Fe2Ge2La has a band gap of 0 eV. It is a metal. LaNiSn is a metal, with no band gap. LaRu4Sb12 has no band gap: it is a metal. Lanthanum orthoniobate has a band gap of about 4.35 eV. LaIrGe3 is a metal, with no band gap. For LaPb3, the band gap is zero.